| Crystal | Forbidden gap (eV) |
|---|---|
| CeRu3Si2 | 0 |
| NaInS2 | 2.3 |
| Sn2S3 | 1.1 |
| Bi2Te1.584S1.416 | 0.2 |
| Nb3S4 | 0 |
| Cs2InP2S7 | 3.24 |
| Zn2In2S5 | 2.62 |
| Li2Mg2Ge2S6 | 3.18 |
| ZrS3 | 2.1 |
| SnS0.34Se1.66 | 1.41 |